The band gap is 0 eV for YbNi2, 1.2 eV for nickel phosphorus triselenide, 0.15 eV for HoNiSb, 0 eV for Cu0.8Ni0.2, 3.34 eV for nickel aluminum oxide, 2.02 eV for Ni0.5Zn0.5Fe2O4, 0 eV for Ce7Ni3, 0 eV for ThNi2B2C, 0 eV for NiPtSi and 0 eV for La2NiGe3.